Laboratory data

compound, source, value [ratio to ambient volume]
"ThO2 (Fm-3m, powder): Relative cell volume V/V0 of the fluorite phase under 16.20 GPa at room temperature (below 1: smaller than at ambient pressure)", experimental, 0.9335